Laboratory data

compound & method & value [1] \\
\hline
Ti0.86Al0.10V0.04 (P63/mmc, alpha (hcp), 298 K): K0' from BM3 fit & experiment & 3.8 \\